Cd0.2995Hg0.7005Te and Bi1.5Sb0.5Te1.7Se1.3 have bandgaps of 0.23 and 0.24 eV, respectively.

CaTe is a wide-gap material with a bandgap of 4.1 eV.

Cs₂TeI₆ is a semiconductor. Its bandgap is 1.5 eV.